Consider C16H22Cl6F2N2Sn, which has a band gap of 4.24 eV. SnCl2 (Eg = 3.9 eV) is a wide-gap material. Consider Cs3Sb0.26Bi1.74Cl9, which has a band gap of 2.95 eV. The band gap in KCl amounts to 8.5 eV. It takes approximately 4.39 eV to lift an electron across the band gap of CuAlBr3Cl. The band gap is 2.79 eV in CsPbBr0.6Cl2.4, against 1.52 eV in CuHgSCl. How wide is the band gap in CsSnBr2.01Cl0.99? It's 2.1 eV. Gd2CCl2 possesses a band gap of 0.39 eV. PbVO3Cl is a semiconductor whose band gap is 2.25 eV.